La3AsS5Br2 is a semiconductor. Its band gap is around 2.83 eV.

Cs2BiAgBr6 is known to have a band gap of approximately 2.19 eV.